Ag2Te
Energy gap: 0.06 eV

Ag3AuSe2
Energy gap: 0.9 eV

Ag5P(S2Cl)2
Energy gap: 2.71 eV

Ag8GeTe6
Energy gap: 0.43 eV

AgBr0.75I0.25
Energy gap: 2.45 eV

Ag3AsO4
Energy gap: 1.55 eV

Ag2BaSnSe4
Energy gap: 1.42 eV

AgGaSiSe4
Energy gap: 2.63 eV

AgIO3
Energy gap: 3.4 eV

Ag2PbSiS4
Energy gap: 1.87 eV